CsPbBr1.8Cl1.2 is a semiconductor whose band gap is approximately 2.53 eV.

The valence and conduction bands of cesium nickel chloride are separated by about 3.51 eV.

For CaCsFe4As4, the band gap is zero.

For CsPbBr2.4Cl0.6, E_g = 2.41 eV.